Experimental results

formula	Vickers hardness (measured) [GPa]
ZrC (Fm-3m)	25.9
TiAl(MoC)2 (P63/mmc, polycrystal, 98.3% dense)	5.2
Ti1.98Nb1.02 (Im-3m, load 1.96 N)	1.91
Cr2AlC (P63/mmc, load 0.49 N)	8.3
CoSb2(H4O3)6 (P3)	0.637
FeS2 (Pa-3)	15.1
Pt0.002Mo0.998 (Im-3m, load 9.81 N, 300 K)	1.68
Li0.38Mg0.62 (Im-3m, load 0.098 N)	0.392
SrN2O6 (Pa-3)	1.04
Ir1.98W1.02 (P63/mmc)	15.2
TiBe12 (I4/mmm, polycrystal, 98.3% dense, load 1.96 N)	10.1
Na5Al3F14 (P4/mnc)	1.58
Fe2O3 (R-3c, polycrystal)	6.7
VCrNbTaWB5 (Cmcm, 99.5% dense, load 9.8 N)	25.5
HfGe (Pnma, polycrystal)	5.7
Na2CO3 (C2/m, load 0.98 N)	1.72